For lanthanum rhodate (LaRhO₃), $E_g$ = 1.6 eV. The band gap of InRh₂U₂ is 0 eV, as it is metallic. PuRh₂ is a metal, with no band gap. CuRh₂S₄ has no band gap: it is a metal. La₂Rh₃Si₅ has no band gap: it is a metal. AsRh is a metal ($E_g$ = 0 eV). AgRhO₂ has a 1.7 eV band gap. The band gap of BiRh is 0 eV, as it is metallic. What is the band gap of Rh₃Th₇? It has none, as it is a metal. HfRe₂ is a metal ($E_g$ = 0 eV).